Table 3. Forbidden gap of some solids
Material	Eg (eV)
ZnPS3	3.4
Cd3PCl3	2.7
ZnGeP2	2.2
RuP4	0.38